Uranium diantimonide (USb2) is metallic, so its forbidden gap is 0 eV.

Ge8Sb2Te11 is a semiconductor. Its forbidden gap is approximately 0.58 eV.

The forbidden gap in MgTi(NiSb)2 amounts to about 0.22 eV.

It takes approximately 3.6 eV to lift an electron across the forbidden gap of sodium metaantimonate (NaSbO3).

LaRu4Sb12 has a forbidden gap of 0 eV. It is a metal.

Lanthanum antimonide is a metallic conductor, and has no forbidden gap.

It takes about 1.7 eV to lift an electron across the forbidden gap of antimony sulfide (Sb2S3).

It takes approximately 0.27 eV to lift an electron across the forbidden gap of FeSb2Te.

La3Sb4Au3 ($E_g$ = 0.15 eV) is a narrow-gap material.

Gallium antimonide (GaSb) is a semiconductor whose forbidden gap is approximately 0.7 eV.